Vanadium(III) oxychloride (VOCl) has a 2.0 eV band gap.

NdVO4 (zircon) is known to have a band gap of about 3.72 eV.

For magnesium metagermanate (MgGeO3), the band gap is around 5.68 eV.

Consider Zn0.76Ga0.24N0.24O0.76, which has a band gap of about 2.83 eV.